Band gap
- V3Sb2: 0 eV
- NaSbS2: 1.73 eV
- Ag5SbS4: 1.6 eV
- SbSI: 1.84 eV